Reported measurements

Al (Fm-3m): Heat released per gram of alloy when 0.69 at% (0.72 mass%) Si precipitates from solid solution in fcc Al as diamond-cubic Si, in the slow-cooling limit (positive = the solid solution lies higher in enthalpy); about 10% uncertainty | lab-measured | value 11.3 J per g of alloy